Ti0.9375V0.0625O2 is characterized by a band gap of 2.91 eV.

Ca3SiO has a band gap of 0.87 eV.

With a band gap of 3.25 eV, Bi12GeO20 is a wide-gap material.

Another example is LaVO3, with a band gap of 1.1 eV.